composition	value (measured) [m/s]
InAs (F-43m): Longitudinal sound velocity along [111], sqrt((C11+2C12+4C44)/(3*density)), in In0.105Ga0.895As (89.5% of the In of InAs replaced by Ga); it rises with Ga content (uncertainty 32 m/s)	5285